Consider EuScCuS₃, which has a gap of around 1.63 eV. Cu₃YTe₃ possesses a gap of 0.72 eV. The gap is 1.79 eV in EuErCuSe₃, against 1.59 eV in Cu₆GeWSe₈. Consider YBa₂Cu₃O₆, which has a gap of 1.7 eV. Ti0.995Cu0.005O2 is a wide-gap material. Its gap is 3.17 eV. Take the gap of CuWO₄ to be 2.3 eV. CuSbSe₂ has a wider gap (1.1 eV) than CuInS0.4Se1.6 (0.99 eV). CuTeCl possesses a gap of about 1.4 eV.